Hg0.316Cd0.684Se (Eg = 1.03 eV) is a semiconductor.

HgCr2Se4 has a 0.84 eV band gap.

Eg(HgSO4) = 4.13 eV.

BaHgSnS4 has a 2.77 eV band gap.